With a band gap of 0.72 eV, Hg3In2Te6 is a semiconductor.

With a band gap of around 1.57 eV, Tl2Hg3Se4 is a semiconductor.

HgSb4S8 exhibits a band gap of about 1.68 eV.

Hf0.75Nb0.25 has a band gap of 0 eV. It is a metal.